KCu4S2Te is metallic, so its band gap is 0 eV.

With a band gap of about 2.2 eV, Cu6PS5Br is a semiconductor.

For Cu3Pd, the band gap is zero.

Cu1.10Ga1.09Ge0.91S4 has a 2.49 eV band gap.